Bandgap
- Ca6SiGeO2: 0.84 eV
- Co2Ge3Te3: 0.77 eV
- GeV4S8 (F-43m): 0.3 eV
- HgEuGeSe4: 1.97 eV
- SrCdGeSe4: 1.9 eV
- GeI2: 2.59 eV
- Cs2ZnGe3Te8: 1.07 eV
- Ge30P16Te8: 0.62 eV
- Mg2Ge0.4Si0.6: 0.75 eV
- Cu2GeS1.2Se1.8: 1.26 eV